LaTaO2N (Eg = 1.9 eV) is a semiconductor.

Sr2SnS5 is a semiconductor. Its bandgap is 2.38 eV.

The bandgap of Sr3BiN (0.89 eV) is narrower than that of Sr0.95La0.05TiO3 (3.02 eV).

What is the bandgap of SrY2O4? It is about 6.1 eV.

Sr2CaTeO6 has a wider bandgap (3.75 eV) than Sr3SbN (1.15 eV).

Take the bandgap of Sr2ZnMoO6 to be 2.7 eV.

With a bandgap of about 1.3 eV, SrP2 is a semiconductor.

The accepted value for the bandgap of SrB6 is about 1.0 eV.